Table 7. Bandgap of some solids
Material	E_g (eV)
LaRu4P12	0
CaRuO3	0
NbRuSi	0
RuSbTe	0.5
AlRu	0
RuSi	0.26